Energy gap
- VRu: 0 eV
- VMoO₅: 1.6 eV